Reported measurements

- EuRu4Sb12 (Im-3): unit cell (experimental) a = 9.282 Å
- ZrC (Fm-3m): unit cell (experimental) a = 4.7 Å
- LaTiO3 (Pnma, powder, orthorhombic perovskite, GdFeO3-type, Pbnm setting, 293 K): unit cell (experimental) a = 5.634 Å, b = 5.616 Å, c = 7.915 Å
- Cs2PO3F (Pnma, 240 K): unit cell (experimental) a = 8.308 Å, b = 6.381 Å, c = 11.036 Å, 20.90 Å³ per atom
- AgZn2GaSe4 (I-42m, polycrystal): unit cell (experimental) a = 5.724 Å, c = 11.337 Å
- K2CdH4Se2O10 (P-1): unit cell (experimental) 13.14 Å³ per atom
- TaNb (Im-3m): unit cell (experimental) a = 3.3 Å
- Li3B7O12 (P-1): unit cell (experimental) 9.35 Å³ per atom
- BaS (Fm-3m, powder): unit cell (experimental) a = 6.386 Å
- Y3Cu9(OH)19Cl8 (R-3, rhombohedral anisotropic kagome, hexagonal setting): unit cell (experimental) a = 11.539 Å, c = 17.136 Å
- Y7FeI12 (R-3): unit cell (experimental) a = 15.351 Å, c = 10.661 Å
- Ba2Cd(BO3)2 (C2/m): unit cell (experimental) b = 5.363 Å